B₂Ir₃La has no band gap: it is a metal. UIrSi₃ is metallic, so its band gap is 0 eV. CeIr₂Si₂ is a metallic conductor, and has no band gap. Ir₃Th₇ has no band gap: it is a metal. LaIrSi₃ is a metal, with no band gap. IrZn₂ has a band gap of 0 eV. It is a metal. CeIr₂B₂ is metallic, so its band gap is 0 eV. Eg(Ba₈Al₂IrO₁₄) = 0.7 eV. The band gap of CeIr₂ is 0 eV, as it is metallic. IrSi₃ is a metallic conductor, and has no band gap.